Experimental results

| compound | bulk modulus [GPa], measured |
|---|---|
| Si(NiO2)2 (Fd-3m, powder) | 223 |
| EuSe (Fm-3m) | 52 |
| Zn0.83Mn0.17Se (F-43m, zinc blende (B3)) | 62.77 |
| UAs (Fm-3m) | 98 |
| Nb2AlC (P63/mmc, polycrystal) | 165 |
| Cr2N (P-31m, powder) | 275 |
| Pt (Fm-3m) | 278 |
| Mn3Ge (P63/mmc, hexagonal kagome, antiferromagnetic, 300 K) | 65.9 |
| TiSb2 (I4/mcm, CuAl2-type) | 91 |
| AlFe (Pm-3m) | 152 |
| GeO2 (P3221) | 42 |
| LaPO4 (P21/c, polycrystal) | 117 |
| Sb2O3 (Fd-3m, powder) | 20 |
| PuO2 (Fm-3m) | 178 |
| ReRuCoFe (P63/mmc, hcp solid solution) | 304.5 |
| SnS (Pnma, powder) | 36.6 |
| HoVO4 (I41/a, powder) | 160 |
| BN (F-43m, zincblende) | 381 |
| Ti2O3 (R-3c, powder) | 206 |
| PbAl2Si2O8 (C2/c, monoclinic feldspar, 300 K) | 76.4 |
| Te (P3121, trigonal chain structure) | 19.4 |
| Ru (P63/mmc, powder, hcp, 300 K) | 348 |
| MgSiO3 (Pbca, 295 K) | 107.8 |
| Cs2SnBr6 (Fm-3m, powder) | 11 |
| CaTiO3 (Pnma) | 175 |
| GaN (P63mc) | 210 |
| BiClO (P4/nmm, nanostructure) | 54 |
| CrB (Cmcm, powder) | 269 |
| Bi1.6Sb0.4Te3 (R-3m) | 39 |
| In2Se3 (C2/m, powder, beta' (monoclinic, layered)) | 41.7 |
| Tm2O3 (Ia-3, polycrystal) | 147 |
| BaF2 (Fm-3m, 298 K) | 58.12 |